Some typical values of the band gap are 4.2 eV for SrSiN2, 5.96 eV for BN (hexagonal), 2.2 eV for Al5C3N and 2.2 eV for Li3N.